Table 2. Band gap of some solids
Material	E_g (eV)
MoWS₄	1.4
WB₂	0
Bi₂W₂O₉	3.0
Nd₃WO₆Cl₃	3.66